Dy4O4Se3 exhibits a band gap of about 1.32 eV.

The conduction band of C14H14N2O2 lies 2.5 eV above its valence band.

The valence and conduction bands of CoTeO4 are separated by approximately 2.42 eV.

LiNbO3 is characterized by a band gap of around 4.0 eV.

For Pb0.67La0.22TiO3, Eg = 3.26 eV.

Pb2VO2(SeO3)2Cl possesses a band gap of around 2.41 eV.

How wide is the band gap in Ba2V2O7? It's 3.09 eV.

The accepted value for the band gap of Bi5O7I is 2.59 eV.

How wide is the band gap in CaV2O4? It's approximately 0.07 eV.

The conduction band of Ge0.969Ga0.026Mo0.005O2 lies 4.6 eV above its valence band.